The gap in CsTl0.84Cl3 amounts to 2.5 eV. CsCdSmSe3 is a semiconductor with a gap of around 2.47 eV.